Laboratory data

## Bi2Pd (I4/mmm, tetragonal beta phase)
Measured results
unit cell: a = 3.369 Å, c = 12.98 Å

## ZnC6O6N2H6 (P-1, 293 K)
Measured results
unit cell: 9.71 Å³ per atom

## C9H8BrIOSe (P21, 293 K)
Measured results
unit cell: 13.95 Å³ per atom

## AuSbTe (C2/c, powder, 295 K)
Measured results
unit cell: a = 11.956 Å, b = 4.483 Å, c = 12.341 Å

## Nb6I11 (Pccn)
Measured results
unit cell: a = 11.299 Å, b = 15.309 Å, c = 13.558 Å, 34.49 Å³ per atom

## C19H18O2 (P-1, 100 K)
Measured results
unit cell: 9.41 Å³ per atom

## VInSe2O8 (Pm, 200 K)
Measured results
unit cell: 13.89 Å³ per atom

## C26H12Cl4FeO2S12 (C2/c, 296.1 K)
Measured results
unit cell: a = 38.84 Å, b = 7.001 Å, c = 13.023 Å

## Cs2AgI3 (Pnma)
Measured results
unit cell: a = 14.39 Å, b = 5.02 Å, c = 15.16 Å, 45.63 Å³ per atom

## ScFeO3 (R3c)
Measured results
unit cell: a = 5.202 Å, c = 14.014 Å

## NdBiS2O (P4/nmm, powder)
Measured results
unit cell: a = 3.98 Å, c = 13.56 Å

## Si0.14Ge0.86 (P63/mmc)
Measured results
unit cell: a = 3.965 Å, c = 6.543 Å

## DyCrO3 (Pnma)
Measured results
unit cell: a = 5.525 Å, b = 7.561 Å, c = 5.271 Å, 11.01 Å³ per atom

## CaSO4 (Cmcm)
Measured results
unit cell: a = 6.998 Å, b = 6.245 Å, c = 7.006 Å, 12.76 Å³ per atom

## Nb2Co7 (C2/m, powder)
Measured results
unit cell: a = 4.587 Å, b = 8.151 Å, c = 6.222 Å

## Ga4Hg11P4Cl16 (C2/m, 293 K)
Measured results
unit cell: 29.07 Å³ per atom

## LiEuTiO4 (Pbcm)
Measured results
unit cell: a = 11.415 Å, b = 5.355 Å, c = 5.353 Å, 11.69 Å³ per atom

## Sr2ZnWO6 (Fm-3m)
Measured results
unit cell: a = 7.956 Å, 12.59 Å³ per atom

## Cs3(Sb0.43Bi0.57)2Br9 (P-3m1, layered vacancy-ordered perovskite, 300 K)
Measured results
unit cell: a = 7.933 Å

## Ca2FeCuSO3 (P4/nmm, powder, 300 K)
Measured results
unit cell: a = 3.829 Å, c = 14.959 Å

## Gd3ReO8 (P21/c)
Measured results
unit cell: 12.50 Å³ per atom

## MnH6C5O4 (R-3, 293 K)
Measured results
unit cell: a = 11.294 Å, c = 29.483 Å, 11.31 Å³ per atom

## Pr8CoGa3 (P63mc, polycrystal, 295 K)
Measured results
unit cell: a = 10.461 Å, c = 6.903 Å

## Sn0.08Ca0.92S (Fm-3m)
Measured results
unit cell: a = 5.69 Å

## K5TlCSe3O3 (P-1, 100 K)
Measured results
unit cell: 23.50 Å³ per atom

## LaCo5 (P6/mmm)
Measured results
unit cell: a = 5.109 Å, c = 3.97 Å, 14.96 Å³ per atom

## ZnHgC4S4N4 (I-4, 293 K)
Measured results
unit cell: a = 11.091 Å, c = 4.441 Å, 19.51 Å³ per atom

## ZnFe1.98La0.02O4 (Fd-3m, doped, cubic spinel)
Measured results
unit cell: a = 8.424 Å

## K2UH6C2SO13 (P-1)
Measured results
unit cell: 12.84 Å³ per atom

## Nb0.2Ta0.8Se2 (P63/mmc)
Measured results
unit cell: a = 3.441 Å, c = 12.58 Å

## Cs2CaAg2H4C6S6N6O2 (P21/c, 293 K)
Measured results
unit cell: 20.02 Å³ per atom

## Al2Si4O11 (P-1)
Measured results
unit cell: 13.06 Å³ per atom